It takes about 2.17 eV to lift an electron across the band gap of CsGaSe3.

Take the band gap of Cs2SnAs2Se9 to be approximately 1.45 eV.

What is the band gap of YbMo6Se8? It has none, as it is a metal.

$E_g$(RbSmGeSe4) = 2.2 eV.

The valence and conduction bands of Zn0.25Mn0.75Ga2Se4 are separated by around 2.52 eV.

What is the band gap of TlGaSn2Se6? It is about 1.86 eV.